Forbidden gap
- lanthanum tritelluride: 0 eV
- AuTeI: 0.9 eV
- GaTe0.65Se0.35: 1.8 eV
- Sr₂NiTeO₆: 3.71 eV
- manganese telluride: 1.3 eV
- Si₂Sb₂Te₅: 0.62 eV
- SrGa₂Te₄: 0.93 eV
- calcium monotelluride (CaTe): 4.1 eV
- Ba₂YInTe₅: 1.36 eV
- Cu0.2Ag0.8InTe2: 0.93 eV